Values from experiment

KAu2 (P63/mmc) | experimental | unit cell a = 5.623 Å, c = 9.791 Å, 22.34 Å³ per atom
CuCoPt6 (Pm-3m) | experimental | unit cell a = 3.856 Å
Sr3Cr2O8 (R-3m, powder, trigonal R-3m, 300 K) | experimental | unit cell a = 5.572 Å, c = 20.172 Å
NdH12Cl3O6 (P2/c, 100 K) | experimental | unit cell 11.48 Å³ per atom
TaSe2 (R3m, 3-layer polytype, powder, 3 K) | experimental | unit cell a = 3.431 Å, c = 19.121 Å
NaMnSi2O6 (C2/c) | experimental | unit cell 10.60 Å³ per atom
FeOOH (Pnma, goethite, Pnma setting) | experimental | unit cell c = 4.58 Å
ZnSiAs2 (I-42d) | experimental | unit cell a = 5.61 Å, c = 10.88 Å
C28H16N2 (C2/c, 190 K) | experimental | unit cell a = 11.053 Å, b = 23.965 Å, c = 7.263 Å
TlB3O5 (P212121) | experimental | unit cell a = 5.21 Å, b = 8.248 Å, c = 10.206 Å, 12.18 Å³ per atom
Ti4.96Si2.664Al0.376 (P63/mcm) | experimental | unit cell a = 7.486 Å, c = 5.169 Å
LiSrCrF6 (P-31c, powder) | experimental | unit cell a = 5.17 Å, c = 10.34 Å
SrFe2(P2O7)2 (P-1) | experimental | unit cell a = 4.795 Å, b = 7.108 Å, c = 7.83 Å
K3HS2O8 (C2/c, 5 K) | experimental | unit cell 13.83 Å³ per atom
Fe0.5Co0.5Sb2O4 (P42/mbc, 300 K) | experimental | unit cell a = 8.546 Å, c = 5.918 Å
H12C4I5N (C2/c, 296 K) | experimental | unit cell 17.30 Å³ per atom
RbGdTe4 (P4/nbm) | experimental | unit cell a = 6.859 Å, c = 9.001 Å, 35.29 Å³ per atom
LaScO3 (Pnma) | experimental | unit cell a = 5.791 Å, b = 8.095 Å, c = 5.68 Å, 13.31 Å³ per atom
TeH8C4I2 (P21/c, 150 K) | experimental | unit cell 14.74 Å³ per atom
UClN (P4/nmm) | experimental | unit cell a = 3.979 Å, c = 6.811 Å
C10H7N2 (P-1, 150 K) | experimental | unit cell 10.10 Å³ per atom
KZnB(PO4)2 (C2/c) | experimental | unit cell a = 12.617 Å, b = 12.773 Å, c = 8.415 Å
SmP5O14 (P21/c) | experimental | unit cell 12.71 Å³ per atom
CaMgSi2O6 (C2/c, 10 K) | experimental | unit cell 10.93 Å³ per atom
Sr4MoN4O (P21/m, 293 K) | experimental | unit cell 17.23 Å³ per atom
BiCd2VO6 (Cmc21) | experimental | unit cell a = 8.644 Å, b = 11.459 Å, c = 5.646 Å
Na2Ca3B5H2S2ClO18 (C2/c) | experimental | unit cell 11.37 Å³ per atom
VSn2 (Fddd) | experimental | unit cell a = 5.485 Å, b = 9.488 Å, c = 18.667 Å, 20.24 Å³ per atom
C8H9N3O2S2 (P-1, 293 K) | experimental | unit cell a = 7.377 Å, b = 8.17 Å, c = 8.548 Å
KHSO4 (Pbca) | experimental | unit cell a = 8.412 Å, b = 9.8 Å, c = 18.957 Å, 13.95 Å³ per atom
KSn6Au4 (Fddd, 293 K) | experimental | unit cell a = 8.709 Å, b = 10.028 Å, c = 24.157 Å, 23.98 Å³ per atom
FeCu2GeSe4 (I-42m) | experimental | unit cell a = 5.601 Å, c = 11.056 Å